[measured] C8H7BrO (Cc, 173 K): unit cell = 11.2 Å³ per atom
[measured] SrMgP2O7 (P21/c, 293 K): unit cell = 12.7 Å³ per atom
[measured] C14H16Cl2PtS2 (P-1, 150 K): unit cell = 11.4 Å³ per atom
[measured] Mg2SiO4 (Imma): unit cell = a = 5.7 Å, b = 11.44 Å, c = 8.26 Å, 9.6 Å³ per atom
[measured] IrPt (Fm-3m): unit cell = a = 3.88 Å
[measured] H6C5N2 (I-4, 123 K): unit cell = a = 13.72 Å, c = 10.86 Å, 9.8 Å³ per atom
[measured] La2Ni7 (P63/mmc, hexagonal Ce2Ni7 type): unit cell = c = 24.7 Å
[measured] LuInAu2 (Fm-3m): unit cell = a = 6.82 Å, 19.8 Å³ per atom
[measured] Y2In (Pnma, powder, 200 K): unit cell = a = 6.75 Å, b = 5.14 Å, c = 9.74 Å
[measured] BaTiO3 (P4mm, powder): unit cell = a = 4 Å, c = 4.03 Å
[measured] KBrO3 (R3m, powder, 295 K): unit cell = a = 6.01 Å, c = 8.16 Å
[measured] OsS2 (Pa-3): unit cell = a = 5.62 Å